Measured properties

- OsO2 (P42/mnm): unit cell (measured) a = 4.5 Å, c = 3.184 Å, 10.75 Å³ per atom
- BaSrTa2O7 (Immm): unit cell (measured) a = 3.994 Å, b = 7.843 Å, c = 20.161 Å, 14.35 Å³ per atom
- MgAg (Pm-3m): unit cell (measured) a = 3.311 Å, 18.16 Å³ per atom
- YH14C6BrO8 (P21/c, 293 K): unit cell (measured) 10.45 Å³ per atom
- Na4H30Se2O23 (C2/c, 120 K): unit cell (measured) 10.43 Å³ per atom
- Bi3.08Te1.94S0.92Se0.06 (P-3m1): unit cell (measured) a = 4.316 Å, c = 23.43 Å
- Fe0.93O (Fm-3m): unit cell (measured) a = 4.298 Å
- Cr2NiO4 (Fd-3m): unit cell (measured) a = 8.299 Å, 10.21 Å³ per atom
- CuAgH6C5N3O (P21/c, 173 K): unit cell (measured) 12.64 Å³ per atom
- K4CdP2 (R-3m): unit cell (measured) a = 5.681 Å
- TeH3CCl3 (P21/c): unit cell (measured) a = 10.307 Å
- C7H10O6 (P21, 293 K): unit cell (measured) 9.11 Å³ per atom
- LaAgSO (P4/nmm): unit cell (measured) a = 4.05 Å, c = 9.039 Å, 18.53 Å³ per atom
- BePd (Pm-3m): unit cell (measured) a = 2.813 Å, 11.13 Å³ per atom
- BiSe (Fm-3m): unit cell (measured) a = 5.99 Å, 26.87 Å³ per atom
- RbBiF6 (R-3): unit cell (measured) a = 7.712 Å, c = 7.889 Å, 16.93 Å³ per atom
- BiCuSeO (P4/nmm, ceramic, ZrCuSiAs-type tetragonal, 300 K): unit cell (measured) a = 3.926 Å, c = 8.918 Å
- Cd0.56Zn0.44Te (F-43m): unit cell (measured) a = 6.316 Å
- TaS2 (P63/mmc, film, 1 layer): unit cell (measured) a = 3.3 Å
- Na2CuSi4O10 (P-1): unit cell (measured) 13.15 Å³ per atom
- C8H20N6NiS2 (P-1, 180 K): unit cell (measured) 9.28 Å³ per atom
- H6C2N2O (P21/c, 298 K): unit cell (measured) 9.28 Å³ per atom
- HfV2O7 (Pa-3): unit cell (measured) a = 8.753 Å, 16.77 Å³ per atom
- HfSnPd (F-43m): unit cell (measured) a = 6.299 Å, 20.83 Å³ per atom